The band gap of Ta3Rh is 0 eV, as it is metallic.

CeRhSi2 is a metallic conductor, and has no band gap.

Sr3B6Rh8 is a metallic conductor, and has no band gap.

Rh2S3 is a semiconductor. Its band gap is about 0.8 eV.

What is the band gap of PdRhO2? It has none, as it is a metal.

LaRhSb is metallic, so its band gap is 0 eV.